For Ta0.5Hf0.5N0.5O1.5, $E_g$ = 2.27 eV.

Rb2HC3N3O3 is a wide-gap material. Its energy gap is 4.96 eV.